{"formula": "UGe3 (Pm-3m)", "source": "experimental", "Sommerfeld coefficient [mJ/(mol K²)]": 20.4}
{"formula": "ScGa3 (Pm-3m, below 8 K, from the heat capacity, on a single crystal)", "source": "experimental", "Sommerfeld coefficient [mJ/(mol K²)]": 7.03}
{"formula": "UPt2Si2 (P4/nmm, roughly)", "source": "experimental", "Sommerfeld coefficient [mJ/(mol K²)]": 32}
{"formula": "CeRhGe3 (I4mm)", "source": "experimental", "Sommerfeld coefficient [mJ/(mol K²)]": 40}
{"formula": "Th7Fe3 (P63mc, by heat capacity, on a polycrystal)", "source": "experimental", "Sommerfeld coefficient [mJ/(mol K²)]": 52.7}
{"formula": "Nb5Se4 (I4/m, at a low temperature, by heat capacity, on a polycrystal)", "source": "experimental", "Sommerfeld coefficient [mJ/(mol K²)]": 18.1}
{"formula": "BaCu13 (Fm-3c, from the low-temperature heat capacity, on a single crystal)", "source": "experimental", "Sommerfeld coefficient [mJ/(mol K²)]": 27}
{"formula": "CeIn3 (Pm-3m, in the antiferromagnetic state, from the heat capacity)", "source": "experimental", "Sommerfeld coefficient [mJ/(mol K²)]": 136}
{"formula": "LaFePO (P4/nmm, from 2 to 8 K, from the heat capacity, on a collection of single crystals)", "source": "experimental", "Sommerfeld coefficient [mJ/(mol K²)]": 12.7}
{"formula": "Mo2C (Pbcn, at a low temperature, from the heat capacity, on a polycrystal)", "source": "experimental", "Sommerfeld coefficient [mJ/(mol K²)]": 5.62}
{"formula": "Cr2B (Fddd, from 2 to 10 K, from the heat capacity, on a polycrystal)", "source": "experimental", "Sommerfeld coefficient [mJ/(mol K²)]": 11.11}
{"formula": "La3Pd4Ge4 (Immm, below 5 K, by relaxation calorimetry, on a polycrystal)", "source": "experimental", "Sommerfeld coefficient [mJ/(mol K²)]": 27}
{"formula": "CeCo9Si4 (I4/mcm, roughly, from the heat capacity)", "source": "experimental", "Sommerfeld coefficient [mJ/(mol K²)]": 190}
{"formula": "NaSn2As2 (R-3m, by relaxation calorimetry, on single crystals)", "source": "experimental", "Sommerfeld coefficient [mJ/(mol K²)]": 3.97}
{"formula": "Fe2Ge2La (I4/mmm, from the heat capacity)", "source": "experimental", "Sommerfeld coefficient [mJ/(mol K²)]": 36}
{"formula": "Ca2InN (Cmcm, below 1.2 K, from the heat capacity, on a polycrystal)", "source": "experimental", "Sommerfeld coefficient [mJ/(mol K²)]": 4.24}
{"formula": "LaPd2Si2 (I4/mmm, at a low temperature, from the heat capacity)", "source": "experimental", "Sommerfeld coefficient [mJ/(mol K²)]": 6}
{"formula": "W (Im-3m, from 0.35 to 25 K, from the heat capacity)", "source": "experimental", "Sommerfeld coefficient [mJ/(mol K²)]": 1.01}
{"formula": "NiBi3 (Pnma, from the low-temperature heat capacity, on a polycrystal)", "source": "experimental", "Sommerfeld coefficient [mJ/(mol K²)]": 11.08}
{"formula": "LaCuSb2 (P4/nmm, by relaxation calorimetry, on a single crystal)", "source": "experimental", "Sommerfeld coefficient [mJ/(mol K²)]": 4.65}
{"formula": "LaIn4Au2 (Pnma, at a low temperature, from the heat capacity, on a single crystal)", "source": "experimental", "Sommerfeld coefficient [mJ/(mol K²)]": 5}
{"formula": "Ce2Ge5Rh3 (Ibam, in the antiferromagnetic state, from 1.8 to 4.0 K, from the heat capacity, on a polycrystal)", "source": "experimental", "Sommerfeld coefficient [mJ/(mol K²)]": 206}
{"formula": "PdCrO2 (R-3m, give or take 0.2, in the antiferromagnetic state, from 0.35 to 4 K, by heat capacity, on a polycrystal)", "source": "experimental", "Sommerfeld coefficient [mJ/(mol K²)]": 1.4}
{"formula": "YbGa5Co (P4/mmm, on a single crystal)", "source": "experimental", "Sommerfeld coefficient [mJ/(mol K²)]": 11.2}
{"formula": "Ta (Im-3m)", "source": "experimental", "Sommerfeld coefficient [mJ/(mol K²)]": 5.87}